| Compound | Band gap (eV) |
|---|---|
| KGaSnS4 | 2.1 |
| SnBr2 | 3.4 |
| Rb2SnBr3Cl3 | 3.14 |
| CaSnO3 | 4.4 |
| Sn2SbS2I3 | 1.5 |
| Na2SnO3 | 4.2 |